Values from experiment

Measurements on Nb13CuO33 (C2/m, 294 K) yield a unit cell of a = 22.485 Å, b = 3.818 Å, c = 15.378 Å.
Measurements on C8H5NiS5 (P21, 293 K) yield a unit cell of 14.36 Å³ per atom.
Measurements on AgIn2Se3I (F-43m) yield a unit cell of a = 5.873 Å.
By experiment, one obtains for LiTiS2 (R-3m, 3-layer polytype, powder) a unit cell of a = 3.53 Å, c = 18.075 Å.
By experiment, one obtains for SrMgF4 (P21, 150 K) a unit cell of 13.20 Å³ per atom.
Measurements on SiO2 (P3121, powder, alpha-quartz) yield a unit cell of a = 4.913 Å, c = 5.405 Å.
Measurements on CHO (P-1, 160 K) yield a unit cell of 9.64 Å³ per atom.
Measurements on BiH16C6I5N2 (P21, 293 K) yield a unit cell of 15.55 Å³ per atom.